| compound | unit cell, measured |
|---|---|
| Zr5Ir3 (P6122) | a = 7.93 Å, c = 17.7 Å, 20.1 Å³ per atom |
| RbTaF6 (R-3, powder) | a = 7.66 Å |